Table 4. Band gap of some solids
Material	Eg (eV)
PuPt2	0
PuS	0.24
Pu3S4	0.5
Pu2C3	0